AgTe₃
Band gap: 0 eV

Bi0.3Sb1.7Te3
Band gap: 0.2 eV

PbTe0.45Se0.35S0.2
Band gap: 0.34 eV

dirubidium telluride (Rb₂Te)
Band gap: 3.3 eV

HfS1.81Te0.19
Band gap: 0.88 eV

Ge₈Sb₂Te₁₁
Band gap: 0.58 eV